The bandgap of titanium(IV) telluride is 0 eV, as it is metallic.

Zinc metatitanate is characterized by a bandgap of around 3.1 eV.

Cu3TiO4 is characterized by a bandgap of around 2.15 eV.

BIT (Bi4Ti3O12) is a wide-gap material with a bandgap of about 3.1 eV.